Values from experiment

[measured] RbAlF4 (P4/mbm, powder): Lattice constant a of the untilted P4/mmm phase of RbAlF4, stable above 553 K (one formula unit per cell; corresponds to a/sqrt(2) of P4/mbm): value = 3.6586 A
[measured] Cs2Ni(PS3)2 (P21/c, P21/n setting): Lattice constant c in the P21/n setting (not the standard P21/c) with all Cs replaced by Rb, in isostructural Rb2NiP2S6 (beta 97.05 deg); down from 7.679 A in Cs2NiP2S6 (beta 93.60 deg): value = 7.491 A
[measured] InN (P63mc, film): Mean In-In second-neighbour distance with 3.7% of the In in InN replaced by Ga (uncertainty 0.01 A; 3.52 A in pure InN): value = 3.52 A
[measured] InSb (F-43m): Cubic lattice constant of InSb1-xBix extrapolated linearly to x = 1 (zinc-blende InBi), from bulk crystals with up to 2.4% of the Sb replaced by Bi; the lattice expands linearly with Bi content (uncertainty 0.011 A): value = 6.638 A